Ge12Pt4Th is metallic, so its bandgap is 0 eV. Rb4GeP4S12 is known to have a bandgap of 3.0 eV. For Pr2Rh3Ge5, the bandgap is zero. The valence and conduction bands of Zn0.9Ge0.9Ga0.2N2 are separated by approximately 3.05 eV.